Values from experiment

## YB6 (Pm-3m): Contribution of the low-energy yttrium vibration to the transport electron-phonon coupling constant under hydrostatic pressure of 28 kbar, down from 0.9 at ambient pressure, inferred from a Bloch-Grüneisen fit to the measured resistivity
Lab-measured results
value: 0.76 1

## Cr (Im-3m, powder, 295 K): Pressure derivative of the bulk modulus, K0' = dK/dP at zero pressure (positive: stiffens under compression), from a third-order Birch-Murnaghan fit to the room-temperature volume of bcc Cr from 0 to 131 GPa (fitted with K0 = 185 GPa)
Lab-measured results
value: 4.74 1

## KCl (Fm-3m): Elasto-optic constant p12 at 633 nm: change of 1/n^2 for light polarised along a cube axis per unit strain along a perpendicular cube axis (tensile strain positive; a positive value means stretching lowers the refractive index)
Lab-measured results
value: 0.15 1

## InP (F-43m, 295 K): Pressure derivative B0' = dB/dP of the bulk modulus of zinc-blende InP, from a Murnaghan fit to its volume against pressure up to 10.8 GPa at room temperature (with B0 = 76 GPa); positive means stiffening under compression
Lab-measured results
value: 4 1